## H5C5N2Cl (P21/c, 296 K)
Measured results
unit cell: 11.51 Å³ per atom